formula	value (experimental) [°C]
BaTiO3 (R3m): Temperature of the transition from rhombohedral to orthorhombic ferroelectric order with 30% of the Ba replaced by Sr (-80 °C in pure BaTiO3)	-105
SrTiO3 (Pm-3m): Ferroelectric ordering (Curie) temperature of SrTiO3 with 25% of the Sr replaced by Pb; cubic and paraelectric above it	-25
GeTe (R3m): Temperature of the polar rhombohedral (R3m, ferroelectric order) to cubic rocksalt transition in Ge0.6Sn0.4Te, with 40% of Ge replaced by Sn, estimated from a bend in the thermal conductivity (±25 °C); Sn lowers it from about 400 °C in pure GeTe	175
BaTiO3 (R3m): Temperature of the transition from rhombohedral to orthorhombic ferroelectric order with 45% of the Ba replaced by Sr (-80 °C in pure BaTiO3)	-110